Band gap
- Ag6HgSiSe6: 1.0 eV
- CsCu5Se3: 1.4 eV